Values from experiment

| composition | unit cell, lab-measured |
|---|---|
| HfAlPd2 (Fm-3m, powder, 295 K) | a = 6.367 Å |
| LaRhGe3 (I4mm, 300 K) | a = 4.423 Å |
| Sr2MnRuO6 (I4/mcm, 290 K) | a = 5.457 Å, c = 7.917 Å |
| Ca0.962Er0.038F2.038 (Fm-3m, nanostructure) | a = 5.466 Å |
| InI (Cmcm) | a = 4.75 Å, b = 12.76 Å, c = 4.91 Å, 37.20 Å³ per atom |
| CeO2 (Fm-3m) | a = 5.411 Å, 13.20 Å³ per atom |
| B4C (R-3m, powder) | a = 5.597 Å, c = 12.072 Å |
| La5Ge3 (P63/mcm) | a = 8.941 Å, c = 6.878 Å |
| Al2Cu0.2Zn0.8O4 (Fd-3m) | a = 8.061 Å |
| Au0.62Pd0.382Sn0.998 (P63/mmc) | a = 4.198 Å, c = 5.552 Å |
| PAuS4 (P-1) | 26.50 Å³ per atom |
| YbCo2Si2 (I4/mmm) | a = 3.852 Å, c = 9.689 Å |
| C7H4Cl2O (P-1, 120 K) | a = 3.815 Å, b = 7.829 Å, c = 17.895 Å |
| SmB7ClO18 (P21/c, 100 K) | 12.46 Å³ per atom |
| SiSe2 (Ibam) | a = 5.76 Å, b = 6.03 Å, c = 9.76 Å, 28.25 Å³ per atom |
| MnH6C2O7 (Pcca, 292 K) | a = 9.766 Å, b = 6.615 Å, c = 10.519 Å, 10.62 Å³ per atom |
| CsTi3Si2P6O25 (P-31c) | a = 8.214 Å, c = 17.249 Å, 13.62 Å³ per atom |
| K5CuAs2 (P63/mmc) | a = 5.377 Å, c = 18.771 Å, 29.38 Å³ per atom |
| CaSb10S6O10 (C2/c) | 19.86 Å³ per atom |
| LiAlO2 (P41212, 345 K) | a = 5.159 Å, c = 6.27 Å, 10.43 Å³ per atom |
| C6H5O4N2F (P21/c, 298 K) | 10.10 Å³ per atom |
| AsSe (P21/c) | a = 6.73 Å |
| Ni0.624Au0.376 (Fm-3m, nanostructure) | a = 3.79 Å |
| NaSbS2 (P-1) | 23.95 Å³ per atom |
| LaNi2As2 (P4/nmm, tetragonal CaBe2Ge2-type) | c = 9.47 Å |
| Ca3NdMn2O8 (Fmm2) | a = 5.385 Å, b = 5.366 Å, c = 11.81 Å |
| NbPtGe (Pnma, powder) | a = 6.447 Å, b = 3.927 Å, c = 7.502 Å |
| LaLuO3 (Ia-3, film) | a = 10.86 Å |
| BiCuSeO (P4/nmm, powder, ZrCuSiAs-type tetragonal) | a = 3.921 Å, c = 8.913 Å |
| TeO2 (P212121) | a = 4.351 Å, b = 4.898 Å, c = 8.576 Å, 15.23 Å³ per atom |
| H7C6SIN2 (P-1, 296 K) | 12.66 Å³ per atom |
| AlIr (Pm-3m) | a = 2.987 Å |